When PbGa6Te10 (P3121, polycrystal) is measured, the mean speed of sound is 1.775 km/s. Researchers measured PbF2 (Fm-3m) and found that its mean speed of sound is 1.94 km/s. When NbCr2 (Fd-3m) is measured, the mean speed of sound is 3.695 km/s. Researchers measured Cu2.91Ag0.09SbSe4 (I-42m, 97.8% dense, 295 K) and found that its mean speed of sound is 2.193 km/s. When CuInSe2 (I-42d) is measured, the mean speed of sound is 2.338 km/s. Researchers measured EuFe4Sb12 (Im-3, powder, filled skutterudite) and found that its mean speed of sound is 2.79 km/s. Researchers measured TeO2 (P41212, 303 K) and found that its mean speed of sound is 1.907 km/s. When CoCu2SnSSe3 (I-42m, 97% dense, 295 K) is measured, the mean speed of sound is 2.223 km/s.